Band gap
- Zn0.92Cd0.08Se: 2.61 eV
- Co0.6Zn0.4Fe2O4: 1.32 eV
- Cu2ZnSnS1.84Se2.16: 1.27 eV
- ZnSb: 0.56 eV
- Cs2ZnGe3Se8: 2.31 eV
- ZnI2: 4.75 eV
- BaZn2As2: 0.23 eV
- Ag2ZnSiS4: 3.28 eV
- ZnAl2Se4: 3.5 eV
- Zn0.24Ga0.76N0.76O0.24: 2.78 eV